Laboratory data

CrBr2 (C2/m, with the field in the plane of the layers, from the magnetic susceptibility, on a single crystal) by measurement -> Curie-Weiss temperature -173 K
Fe3H6KO14S2 (R-3m) by measurement -> Curie-Weiss temperature -828 K